Table 1. Band gap of some solids
Material	E_g (eV)
Hg3S2Cl2	2.56
Rb2AgPS4	2.6